The bandgap of TaCuS3 (1.24 eV) is narrower than that of SnS1.88Se0.12 (2.01 eV). Consider Ag2S (monoclinic), which has a bandgap of 1.0 eV. Cu1.10Ga1.09Ge0.91S4 has a wider bandgap (2.49 eV) than TlInS2 (2.2 eV). AgTlS2 is a semiconductor whose bandgap is 1.1 eV.